As measured, C2H5Cl (P21/c, 100 K) is found to have a unit cell of a = 5.282 Å, b = 9.815 Å.
As measured, Si4Ag10O13 (P-1) is found to have a unit cell of 13.58 Å³ per atom.
As measured, C23H14F6N2 (C2/c, 173 K) is found to have a unit cell of a = 31.797 Å, b = 5.067 Å, c = 25.628 Å.
As measured, Mn0.4Co0.6Sb2O4 (P42/mbc, 300 K) is found to have a unit cell of a = 8.578 Å, c = 5.953 Å.
As measured, Nb0.870B2 (P6/mmm, 295 K) is found to have a unit cell of a = 3.104 Å, c = 3.319 Å.
As measured, NdH3CSO7 (P43, 296 K) is found to have a unit cell of a = 6.972 Å, c = 11.701 Å, 10.94 Å³ per atom.
Nb1.044Cr1.956 (Fd-3m) was studied experimentally, and its unit cell equals a = 7.006 Å.
As measured, Er2Pd2Pb (P4/mbm) is found to have a unit cell of a = 7.716 Å, c = 3.616 Å.
LaTiO3 (Pnma, powder, 293 K) was studied experimentally, and its unit cell equals c = 5.634 Å.
NdS (Fm-3m) was studied experimentally, and its unit cell equals a = 5.715 Å, 23.33 Å³ per atom.
As measured, YFe1.7Ni0.3Si2 (I4/mmm) is found to have a unit cell of a = 3.923 Å, c = 9.874 Å.
As measured, Li2.4In0.8Ag0.8 (F-43m) is found to have a unit cell of a = 6.575 Å.
As measured, Ba3CoSb2O9 (P63/mmc, 6-layer polytype, powder, 10 K) is found to have a unit cell of a = 5.841 Å, c = 14.428 Å.
EuCd2As2 (P-3m1, powder, trigonal layered) was studied experimentally, and its unit cell equals a = 4.44 Å, c = 7.327 Å.
Ga(IO3)3 (P63, 290 K) was studied experimentally, and its unit cell equals a = 9.092 Å, c = 5.286 Å.
C24H26N2O2S2 (P-1, 100 K) was studied experimentally, and its unit cell equals a = 5.444 Å, b = 7.476 Å, c = 14.102 Å.
As measured, CaAlF5 (C2/c) is found to have a unit cell of a = 8.712 Å, b = 6.317 Å, c = 7.349 Å.
As measured, BaBi2O6 (P-31m, powder) is found to have a unit cell of a = 5.576 Å, c = 5.785 Å.
As measured, Lu0.8Nd0.2Ba2Cu4O8 (Cmmm, orthorhombic Ammm, Y124-type, Ammm setting) is found to have a unit cell of a = 3.835 Å, b = 3.879 Å, c = 27.195 Å.
As measured, MgWO4 (P2/c, powder, wolframite) is found to have a unit cell of a = 4.689 Å, b = 5.675 Å, c = 4.928 Å.
As measured, TbFeO3 (Pnma) is found to have a unit cell of a = 5.602 Å, b = 7.635 Å, c = 5.326 Å, 11.39 Å³ per atom.
As measured, PbS0.11Se0.89 (Fm-3m) is found to have a unit cell of a = 6.104 Å.
As measured, FeCu2GeS4 (I-42m) is found to have a unit cell of a = 5.325 Å, c = 10.51 Å, 18.63 Å³ per atom.
Mn3Sn (P63/mmc) was studied experimentally, and its unit cell equals a = 5.676 Å, c = 4.531 Å.